With a band gap of 3.85 eV, calcium selenide is a wide-gap material. CaHg5 is a metal (E_g = 0 eV).